Reported measurements

BaMg2Sb2 (P-3m1, polycrystal) | measured | unit cell a = 4.768 Å, c = 8.129 Å
RbAuC2N2 (C2/c) | measured | unit cell 22.07 Å³ per atom
H2V2.85Mo0.15O8 (Pnma, doped, orthorhombic Pnam, Pnam setting) | measured | unit cell a = 16.879 Å, b = 3.644 Å, c = 9.332 Å
PbC6O3N4H6 (P21/c, 298 K) | measured | unit cell 10.72 Å³ per atom
FePO4 (P3121) | measured | unit cell a = 5.036 Å, c = 11.255 Å, 13.73 Å³ per atom
NaS2NO4F2 (P21/c, 298 K) | measured | unit cell 14.50 Å³ per atom
TiPb2Se2ClO7F (P21, 293 K) | measured | unit cell 15.90 Å³ per atom
SnO2 (P42/mnm, powder) | measured | unit cell a = 4.72 Å, c = 3.18 Å
HfV2Ga4 (I4/mmm) | measured | unit cell a = 6.45 Å, c = 5.2 Å
CaMg2Bi2 (P-3m1) | measured | unit cell a = 4.73 Å, c = 7.68 Å, 29.76 Å³ per atom
GdCuSeO (P4/nmm) | measured | unit cell c = 8.707 Å
TaNbVTiAl0.8 (Im-3m, BCC solid solution) | measured | unit cell a = 3.213 Å
Ba0.5Pb0.5HfO3 (Pm-3m, film, along c) | measured | unit cell a = 4.16 Å
EuCd2P2 (P-3m1, powder) | measured | unit cell a = 4.324 Å, c = 7.179 Å
Fe3P4H12O20 (P21/c) | measured | unit cell 9.61 Å³ per atom
SrH2C2O4 (P212121, 293 K) | measured | unit cell a = 6.867 Å, b = 7.261 Å, c = 8.751 Å, 12.12 Å³ per atom
Gd(CrGe)6 (P6/mmm, polycrystal) | measured | unit cell a = 5.18 Å, c = 8.29 Å
H10C2N2Cl2O (P21/c, 150 K) | measured | unit cell 9.26 Å³ per atom
KPrTe4 (P4/nbm) | measured | unit cell c = 8.746 Å
CaCu2Si2 (I4/mmm) | measured | unit cell a = 4.04 Å, c = 10 Å
Sn4Pd (Ccce) | measured | unit cell a = 6.442 Å, b = 11.445 Å, c = 6.389 Å, 23.55 Å³ per atom
C10H8Br2CdN2 (C2/c, 294 K) | measured | unit cell 12.56 Å³ per atom
CuBi(PSe3)2 (P-31c, 293 K) | measured | unit cell a = 6.541 Å, c = 13.263 Å
SrPb3 (P4/mmm) | measured | unit cell a = 4.955 Å, c = 5.025 Å, 30.84 Å³ per atom
La0.89Y0.11TaO4 (P21/c) | measured | unit cell a = 7.634 Å, b = 5.555 Å, c = 7.795 Å
C4H11O4N (Pca21, 298 K) | measured | unit cell a = 10.384 Å, b = 5.718 Å, c = 11.412 Å, 8.47 Å³ per atom
TiPd (Pmma, powder) | measured | unit cell b = 2.81 Å
Li2Fe2Mo3O12 (Pbcn) | measured | unit cell a = 12.895 Å, b = 9.496 Å, c = 9.348 Å, 15.06 Å³ per atom
ErPd2Si2 (I4/mmm, powder, tetragonal ThCr2Si2-type, 300 K) | measured | unit cell a = 4.099 Å, c = 9.876 Å
Sr2RuO4 (I4/mmm, powder, 5 K) | measured | unit cell a = 3.863 Å, c = 12.718 Å
FeV2S4 (C2/m, powder, 1.9 K) | measured | unit cell c = 5.83 Å
H6C5N2 (I-4, 168 K) | measured | unit cell a = 13.799 Å, c = 10.876 Å, 9.96 Å³ per atom